Values from experiment

La2MnNiO6 (P21/c, film): Approximate film thickness (15 pseudocubic unit cells) down to which epitaxial La2NiMnO6 on SrTiO3(100) keeps bulk-like magnetic properties; in thinner films both the ferromagnetic Curie temperature and the magnetisation fall | measured | value 6 nm